MnF2 is an insulator with a band gap of around 9.0 eV. MnCr2O4 ($E_g$ = 2.5 eV) is a semiconductor. The conduction band of MnZnTe2 lies about 2.0 eV above its valence band. MnO's band gap is about 3.6 eV. Ba2MnO2Ag1.86Se2 is a semiconductor. Its band gap is around 1.18 eV. Na2MnGe2Se6 is a semiconductor with a band gap of 1.93 eV.